Measured properties

- NaLaSiSe4 (P21/c, 298 K): unit cell (experimental) c = 7.096 Å
- FeS2 (Pa-3): unit cell (experimental) a = 5.416 Å, 13.24 Å³ per atom